Reported measurements

Q: What bulk modulus has been measured for TeO2 (P43212, 303 K)?
A: 45.3 GPa.

Q: What bulk modulus has been measured for MgH2 (P42/mnm, give or take 2, at room temperature)?
A: 43 GPa.

Q: What bulk modulus has been measured for Cs3Bi2Br9 (P-3m1, powder)?
A: 12.3 GPa.

Task: give the experimental result for CaS (Fm-3m).
Answer: bulk modulus 64 GPa

Q: What bulk modulus has been measured for YCrO4 (I41/a, powder)?
A: 151 GPa.

Q: What bulk modulus has been measured for Ni (Fm-3m, 303 K)?
A: 172.2 GPa.

Task: give the experimental result for ErVO4 (I41/a, powder).
Answer: bulk modulus 158 GPa

Q: What bulk modulus has been measured for Tc (P63/mmc)?
A: 288 GPa.